What is the band gap of lanthanum orthovanadate? It is 3.5 eV.

LaOCuS is a wide-gap material with a band gap of around 3.1 eV.